Table 1. Energy gap of some solids
Material	E_g (eV)
lanthanum tungsten nitride (LaWN3)	1.2
xenon	9.3
Rh5Y	0
YCuOSe	2.58
BaY2NiO5	2.3
AgY	0